| Material | Band gap (eV) |
|---|---|
| Ag2ZnSiS4 | 3.28 |
| ZnAl2S4 | 3.42 |
| RuS1.90 | 1.25 |
| Pb19As26S58 | 1.59 |